What is the band gap of C₄H₁₉Cs₁₉Hg₇N₄Se₁₉? It is approximately 2.1 eV. C₂₀H₆F₁₂N₂S₂ is a semiconductor whose band gap is approximately 2.91 eV.